Measured properties

compound, source, value [1e-3 A per % of Ce replaced by Lu]
"CeO2 (Fm-3m, polycrystal): Slope of the average cation-anion distance (sqrt(3)/4 times the cubic lattice constant) with Lu content in Ce(1-x)Lu(x)O(2-x/2), from 0 to 17% Lu; negative means that Lu, with its compensating oxygen vacancies, contracts the lattice", measured, -0.45